Take the band gap of BaCuTeF to be 2.3 eV.

Cd3In2Te6 (E_g = 1.16 eV) is a semiconductor.

How wide is the band gap in Cu2ZnSiTe4? It's about 1.47 eV.

For Pd3Te, the band gap is zero.

K2TeBr6 is a semiconductor with a band gap of 2.17 eV.

CuBaSiTe3 possesses a band gap of 1.65 eV.

Cd0.95Be0.05Te is known to have a band gap of about 1.64 eV.

Consider MoH2Te2O8, which has a band gap of 3.39 eV.

Pb0.94Sn0.06Se0.94Te0.06 is a narrow-gap material. Its band gap is approximately 0.16 eV.

E_g(Cd5Te4Se) = 1.43 eV.